Values from experiment

compound, source, unit cell
"K2Ga3CuSe6 (C2/c, 293 K)", experimental, 26.18 Å³ per atom
"LuSbPt (F-43m, powder)", experimental, a = 6.468 Å
"Mo2NiB2 (Immm, powder)", experimental, "a = 3.185 Å, b = 4.56 Å, c = 7.087 Å"
"CsUCrH3O8 (P21/c, 296 K)", experimental, 15.07 Å³ per atom
CaLu2O4 (Pnma), experimental, "a = 9.731 Å, b = 3.304 Å, c = 11.573 Å, 13.29 Å³ per atom"
In2GaAs3 (F-43m), experimental, a = 5.926 Å
PuSb (Fm-3m), experimental, "a = 6.225 Å, 30.15 Å³ per atom"
Cu4NiSi2S7 (C2), experimental, c = 8.165 Å